Measured properties

compound & method & unit cell \\
\hline
SrPbO3 (Pnma, powder) & experiment & a = 5.954 Å \\
Ba2YRuO6 (Fm-3m) & experiment & a = 8.339 Å, 14.50 Å³ per atom \\
Cs2SnCl6 (Fm-3m) & experiment & a = 10.382 Å \\
ZnPH5CNO3 (P21/c, 293 K) & experiment & 10.58 Å³ per atom \\
Li3LaAs2 (P-3m1) & experiment & a = 4.357 Å \\
CaS (Fm-3m, powder, 298 K) & experiment & a = 5.695 Å \\
Cu3Mo2H2O10 (P-1, 296 K) & experiment & 12.19 Å³ per atom \\
Eu0.95Fe4Sb12 (Im-3, 100 K) & experiment & a = 9.153 Å \\
Na3BN2 (P21/c) & experiment & 13.87 Å³ per atom \\
CaSiO3 (P-1) & experiment & 13.26 Å³ per atom \\
Zr1.6Nb0.4Al0.5Sn0.5C (P63/mmc) & experiment & a = 3.295 Å, c = 14.464 Å \\
Mg2SiO4 (Pnma, 77 K) & experiment & a = 10.18 Å, b = 5.976 Å, c = 4.746 Å, 10.31 Å³ per atom \\